The conduction band of AgAlSe₂ lies 2.55 eV above its valence band. For LaAg, the forbidden gap is zero. For Cu0.88Ag0.1InTe2, the forbidden gap is 0.96 eV. The forbidden gap is 2.12 eV in CsZnAgS₂, against 1.4 eV in Ag₅IO₆. The accepted value for the forbidden gap of AgAsSe₂ is 0.9 eV. AgIO₃ is a wide-gap material. Its forbidden gap is approximately 3.4 eV. Pb₁₀Ag₃Sb₁₁S₂₈ is a semiconductor. Its forbidden gap is approximately 1.39 eV. Another example is Ag₂BaSnS₄, with a forbidden gap of about 1.88 eV. The conduction band of Ag₂GeO₃ lies 1.8 eV above its valence band.